Some typical values of the band gap are 0 eV for LaRh2, 5.3 eV for LaBr3, 3.21 eV for LaCrO3, 2.4 eV for LiLa3SnS7, 0 eV for LaCrSb3 and 0 eV for LaFe4P12.